Some typical values of the forbidden gap are 0 eV for LaSn3, 3.5 eV for Na2La2Ti3O10, 0 eV for LaNiSn and 2.03 eV for LaFe0.5Mo0.5O3.